The band gap of Cd0.95Be0.05Te is 1.64 eV. Cs₂Cd₃Te₄ (E_g = 2.45 eV) is a semiconductor. For Pb0.1Cd0.9I2, the band gap is approximately 2.96 eV. For EuCdGeSe₄, the band gap is 2.25 eV.